Li2Cd3(SeO3)4 has a wider bandgap (4.88 eV) than Se (hexagonal) (1.8 eV). The bandgap of AgAlSnSe4 is 1.85 eV. Cu2.06Zn1.02Ge0.57Si0.41Se4 and Pb2NbO2(SeO3)2Cl have bandgaps of 1.54 and 3.67 eV, respectively. Another example is Pb2Se2O7, with a bandgap of about 3.49 eV.